| Crystal | Band gap (eV) |
|---|---|
| V2PO5 | 0.48 |
| molybdenum diphosphide | 0 |
| Mn3P | 0 |
| CaPt3P | 0 |